The band gap in BiYWO₆ amounts to 2.71 eV. With a band gap of 2.26 eV, NdCuTeO is a semiconductor.